Reported measurements

- Ca5Al6O14 (Cmc21): unit cell (experimental) a = 11.253 Å, b = 10.966 Å, c = 10.29 Å, 12.70 Å³ per atom
- NpIr (P21, powder, monoclinic, UIr type, 300 K): unit cell (experimental) a = 5.583 Å, b = 10.737 Å, c = 5.585 Å
- Cu0.973Ag0.027I (F-43m): unit cell (experimental) a = 6.066 Å
- EuAlSi (P6/mmm, powder, hexagonal AlB2-type): unit cell (experimental) a = 4.217 Å, c = 4.538 Å
- C24H10F2 (P21/c, 100 K): unit cell (experimental) a = 12.595 Å, b = 7.889 Å, c = 14.168 Å
- Fe2N0.636C0.204 (P-31m, 295 K): unit cell (experimental) a = 4.763 Å, c = 4.4 Å
- InNi3N (Pm-3m, powder): unit cell (experimental) a = 3.845 Å
- C5H4AgNO3S (C2, 173 K): unit cell (experimental) 10.91 Å³ per atom
- KMnF4 (P21/c, 293 K): unit cell (experimental) c = 7.699 Å
- Lu10Ni1.28Al2.72 (P63/mmc, 293 K): unit cell (experimental) a = 9.299 Å, c = 9.27 Å
- DyMg3 (Fm-3m): unit cell (experimental) a = 7.267 Å, 23.99 Å³ per atom
- Mn7Sb10Br8O18 (P-1, 293 K): unit cell (experimental) 19.50 Å³ per atom
- InSb (P63mc, nanostructure): unit cell (experimental) a = 4.571 Å, c = 7.522 Å
- PbCl2 (Pnma): unit cell (experimental) a = 7.605 Å
- B2S2O9 (C2): unit cell (experimental) a = 7.76 Å, b = 4.166 Å, c = 8.613 Å
- Re2NiH8O12 (P-1): unit cell (experimental) 11.75 Å³ per atom